GeI₂ has a 2.59 eV forbidden gap. The forbidden gap of Y₅Ge₃ is 0 eV, as it is metallic. Mn₃Ge has no forbidden gap: it is a metal. Eg(GeP) = 0.9 eV. Mg2Ge0.8Si0.2 is a semiconductor whose forbidden gap is about 0.71 eV. Take the forbidden gap of GeS0.39Se0.61 to be approximately 1.33 eV.